Band gap
- cadmium silicon diphosphide: 2.2 eV
- GaAs0.4P0.6: 2.1 eV
- Li₆PS₅I: 3.91 eV
- ZnSnP₂ (chalcopyrite): 1.66 eV
- V₂PO₅: 0.48 eV
- YRu₄P₁₂: 0 eV